According to lab measurements, NaInBP2HO9 (P21/c) has a unit cell of 11.12 Å³ per atom.

In the laboratory, Sm2Mo2Se2O13H2F2 (Pmn21, orthorhombic polar Pmn21, 293 K) shows a unit cell of a = 7.077 Å, b = 9.161 Å, c = 9.031 Å.

According to lab measurements, CuBiSCl2 (Cmcm) has a unit cell of a = 3.969 Å, b = 12.786 Å, c = 8.597 Å.

In the laboratory, HoHTe (P-6m2) shows a unit cell of a = 3.981 Å.

According to lab measurements, CaPrCrO4 (Cmce, 200 K) has a unit cell of a = 5.391 Å.

In the laboratory, MnZn(CoO2)4 (Fd-3m) shows a unit cell of a = 8.124 Å.

According to lab measurements, Cu2NiSnSe4 (I-4, powder) has a unit cell of a = 5.665 Å, c = 11.34 Å.

In the laboratory, C42H42F2N4S2 (P-1, 293 K) shows a unit cell of a = 7.155 Å, b = 7.867 Å, c = 17.71 Å.

In the laboratory, TbTe (Fm-3m) shows a unit cell of a = 6.11 Å, 28.51 Å³ per atom.

In the laboratory, LaIn3 (Pm-3m) shows a unit cell of a = 4.732 Å.

According to lab measurements, LiAg3(IrO3)2 (C2/m, powder) has a unit cell of a = 5.275 Å, b = 9.137 Å, c = 6.483 Å.

According to lab measurements, AgSbTe2 (R-3m, powder) has a unit cell of a = 4.295 Å, c = 21.073 Å.

In the laboratory, Rb3FeMo4O15 (P21/c, 293 K) shows a unit cell of 16.87 Å³ per atom.

In the laboratory, C22H12O2S3 (Pnma, 150 K) shows a unit cell of a = 11.645 Å, b = 38.297 Å, c = 3.881 Å.

According to lab measurements, Sr2EuRuO6 (P21/c, powder) has a unit cell of a = 5.806 Å, b = 5.846 Å.

In the laboratory, Ni0.83Mo0.17 (Fm-3m) shows a unit cell of a = 3.596 Å.

According to lab measurements, H8C3N3O3 (P21/c) has a unit cell of 8.92 Å³ per atom.

According to lab measurements, NaAlSe2 (C2/c) has a unit cell of 24.88 Å³ per atom.

In the laboratory, BaAg2As2 (I4/mmm, 295 K) shows a unit cell of a = 4.603 Å, c = 10.867 Å, 23.02 Å³ per atom.

According to lab measurements, CeB6 (Pm-3m) has a unit cell of a = 4.129 Å, 10.06 Å³ per atom.

According to lab measurements, V3Sb (Pm-3n, powder) has a unit cell of a = 4.92 Å.

According to lab measurements, Ta2B (I4/mcm) has a unit cell of a = 5.783 Å, c = 4.866 Å, 13.56 Å³ per atom.

According to lab measurements, BiCrTeO6 (P-31c) has a unit cell of a = 5.163 Å, c = 9.919 Å.

In the laboratory, ZnC2O6N10H14Cl2 (P21/c, 173 K) shows a unit cell of 10.02 Å³ per atom.